Bandgap
- SnS1.25Se0.75: 1.71 eV
- CdSnP2: 1.17 eV
- FeSn: 0 eV
- Cu3LiSn2O6: 2.2 eV
- SnS0.83Se1.17: 1.53 eV
- Cu2ZnSn0.5Si0.5S4: 1.7 eV